Experiments find that Cs2MnP2Se6 (P21/c, 296 K) has a unit cell of a = 6.476 Å, b = 13.006 Å.
Experiments find that C5H5O2S (P-1, 296 K) has a unit cell of 10.29 Å³ per atom.
Experiment gives Tm2Mn2O7 (Fd-3m, powder) a unit cell of a = 9.847 Å.
Experiment gives Hg2C2N2O (Pnma) a unit cell of a = 18.93 Å, b = 3.9 Å, c = 7.09 Å, 18.69 Å³ per atom.